Forbidden gap
- BaAlBO3F2: 7.52 eV
- BaCd2P2: 1.46 eV
- Li2BaGeS4: 3.66 eV
- BaBi2Nb2O9: 3.3 eV
- BaTi4O9: 3.7 eV
- Ba3In2Cu2S2O5: 1.77 eV
- BaSiN2: 4.1 eV
- Ba2As2S5: 2.02 eV
- Ba2WO5: 3.9 eV
- BaHfN2: 2.17 eV